It takes around 1.5 eV to lift an electron across the band gap of CuFeO2. Fe2O3's band gap is 2.2 eV. CeFe2Al10 (Eg = 0.06 eV) is a narrow-gap material. For FeBe2, the band gap is zero. Take the band gap of Ba2FeBiS5 to be 1.28 eV. KCa2Fe4As4F2 is a metallic conductor, and has no band gap. YFeO3 is characterized by a band gap of 2.6 eV. Eg(BaZr0.84Fe0.16O3) = 3.0 eV. Another example is PbFe2Te4, with a band gap of about 0.55 eV. Eg(BaFe2Se3) = 0.25 eV.